It takes 2.19 eV to lift an electron across the band gap of Rb₂TiCu₂S₄.

Cu1.92Zn0.98Ge0.18Si0.85Se4 exhibits a band gap of 1.95 eV.

For Cu₃AsSe₄ (I-42m), the band gap is approximately 0.88 eV.

Cu₂GeSe₃ is known to have a band gap of about 0.78 eV.